Measured properties

CsFeF3 (P63/mmc, at 4.2 K, from the magnetisation, on a single crystal) by measurement -> magnetic order ferrimagnetic
EuZnGe (P63/mmc, mainly helical, k = (0, 0, 0.4), at 5 K, by resonant x-ray scattering, on a single crystal) by measurement -> magnetic order antiferromagnetic
UPtGa5 (P4/mmm, with ferromagnetic coupling within the basal plane, by neutron diffraction, at low temperature) by measurement -> magnetic order antiferromagnetic
Fe2SiO4 (Pnma, powder, olivine) by measurement -> magnetic order antiferromagnetic
BaRhO3 (P63/mmc, from its Pauli paramagnetism) by measurement -> magnetic order none
DyRh4B4 (P42/nmc, at 2 K, from magnetic hysteresis, on a polycrystal) by measurement -> magnetic order ferromagnetic
CaMnGe (P4/nmm, by neutron diffraction) by measurement -> magnetic order antiferromagnetic
MnBi (P63/mmc, at 5 K, by magnetisation measurements, on a single crystal) by measurement -> magnetic order ferromagnetic
CsMnF4 (P4/n, powder, tetragonal layered perovskite) by measurement -> magnetic order ferromagnetic
Pd3Fe (Pm-3m, atomically ordered cubic (Cu3Au type), 300 K) by measurement -> magnetic order ferromagnetic
LuCrO3 (Pnma, powder, orthorhombic perovskite (GdFeO3 type), 1.5 K) by measurement -> magnetic order antiferromagnetic
Co0.5Fe0.5Sb2O4F0.49 (P42/mbc, schafarzikite-type, fluorine in channels, 4 K) by measurement -> magnetic order antiferromagnetic
TbNi4Si (Cmmm, of the Tb moments, at 1.5 K, by neutron diffraction, on a powder, for Tb) by measurement -> magnetic order ferromagnetic
Ce2Ga12Pt (P4/nbm, tetragonal, Sm2Ga12Ni-type derivative) by measurement -> magnetic order antiferromagnetic
PrFeO3 (Pnma, of the Fe moments, in a G-type pattern, at 8 K, by neutron diffraction, for Fe) by measurement -> magnetic order antiferromagnetic
MnH4(ClO)2 (C2/m, with antiferromagnetic coupling along the chains of Mn, by nuclear magnetic resonance, at low temperature) by measurement -> magnetic order antiferromagnetic
RuSr2GdCu2O8 (P4/mbm, powder, tetragonal layered ruthenate-cuprate) by measurement -> magnetic order antiferromagnetic
HoCrO4 (I41/amd, by neutron diffraction, at low temperature) by measurement -> magnetic order ferromagnetic
PrH2 (Fm-3m, at low temperature) by measurement -> magnetic order antiferromagnetic
K2FeH2Cl5O (Pnma, by neutron scattering) by measurement -> magnetic order antiferromagnetic
AuSb2U (P4/nmm) by measurement -> magnetic order ferromagnetic
Ta2NiO6 (P42/mnm, k = (1/4, −1/4, 1/2), at 2 K, by neutron diffraction, on a powder) by measurement -> magnetic order antiferromagnetic
Mg0.5Fe0.5Sb2O4F0.31 (P42/mbc, schafarzikite-type, fluorine in channels, 4 K) by measurement -> magnetic order antiferromagnetic
NdMg2 (Fd-3m, by neutron diffraction, on a polycrystal) by measurement -> magnetic order ferromagnetic